- K3V3As2O14 (Pnma, 298 K): unit cell (lab-measured) a = 7.749 Å, b = 16.56 Å, c = 10.212 Å, 14.89 Å³ per atom
- TiO2 (P42/mnm): unit cell (lab-measured) a = 4.59 Å, c = 2.96 Å, 10.39 Å³ per atom
- Na2CO3 (C2/m, 295 K): unit cell (lab-measured) 11.56 Å³ per atom
- Pb0.85Ba0.15TiO3 (P4mm): unit cell (lab-measured) a = 3.912 Å
- Nd2.01Ca2.99Ge4 (Pnma, orthorhombic Gd5Si4-type, Pnma setting, 200 K): unit cell (lab-measured) a = 7.601 Å, b = 15.361 Å, c = 8.014 Å
- SmMn6Sn6 (P6/mmm, powder): unit cell (lab-measured) a = 5.549 Å, c = 9.044 Å
- LaMn2Si2 (I4/mmm, powder, ThCr2Si2-type tetragonal, 300 K): unit cell (lab-measured) c = 10.615 Å
- Nd2Te3MoO12 (Pnma, 293 K): unit cell (lab-measured) a = 17.701 Å, b = 11.359 Å, c = 5.323 Å, 14.87 Å³ per atom
- LaZnSbO (P4/nmm, powder, 293 K): unit cell (lab-measured) a = 4.226 Å, c = 9.538 Å
- Nd3GaO6 (Cmc21): unit cell (lab-measured) a = 9.182 Å, b = 11.54 Å, c = 5.575 Å
- Cs3BiCl6 (C2/c): unit cell (lab-measured) 36.04 Å³ per atom
- YSb2O4Br (P21/c): unit cell (lab-measured) a = 8.965 Å, b = 7.802 Å, c = 7.796 Å
- DyMn2O5 (Pbam, powder, orthorhombic, 300 K): unit cell (lab-measured) a = 7.305 Å, b = 8.508 Å, c = 5.683 Å
- SnTe0.96Cl0.04 (Fm-3m, 295 K): unit cell (lab-measured) a = 6.324 Å
- MgNH16PO10 (Pmn21, orthorhombic struvite, MgNH4PO4.6H2O): unit cell (lab-measured) a = 6.965 Å, b = 6.117 Å, c = 11.206 Å
- BaBPF10 (P-62m, 200 K): unit cell (lab-measured) a = 10.225 Å, c = 6.154 Å
- Cs2NaBiCl6 (Fm-3m, 298 K): unit cell (lab-measured) a = 10.843 Å, 31.87 Å³ per atom
- BaH2I2O7 (C2/c, 295 K): unit cell (lab-measured) c = 9.049 Å
- Ti4Ni2O (Fd-3m): unit cell (lab-measured) a = 11.328 Å, 12.98 Å³ per atom
- BaPrMn2O6 (P4/mmm, powder, 295 K): unit cell (lab-measured) a = 3.904 Å, c = 7.754 Å
- ScClO (Pmmn): unit cell (lab-measured) a = 3.465 Å, b = 3.955 Å, c = 8.178 Å
- Ti (P63/mmc, hcp): unit cell (lab-measured) c = 4.686 Å
- LaCuGa3 (I4/mmm): unit cell (lab-measured) a = 4.32 Å, c = 10.436 Å
- YMgTl (P-62m): unit cell (lab-measured) a = 7.505 Å, c = 4.598 Å
- Li2Cu5Si4O14 (P-1): unit cell (lab-measured) 10.82 Å³ per atom
- SmOFeAs (P4/nmm, powder, tetragonal P4/nmm): unit cell (lab-measured) a = 3.942 Å, c = 8.498 Å
- PuI3 (Cmcm, powder): unit cell (lab-measured) a = 4.33 Å
- C14H6Mn2O6 (P-1, 150 K): unit cell (lab-measured) a = 6.764 Å, b = 6.99 Å, c = 8.232 Å
- Ca2B5H2ClO10 (Cc): unit cell (lab-measured) 10.22 Å³ per atom
- InP2H14C3N2O6F (P-1, 293 K): unit cell (lab-measured) 9.14 Å³ per atom
- Li8N2Se (I41md, powder, 293 K): unit cell (lab-measured) a = 7.059 Å, c = 10.006 Å
- Fe3C9S2O10 (P-1): unit cell (lab-measured) 16.33 Å³ per atom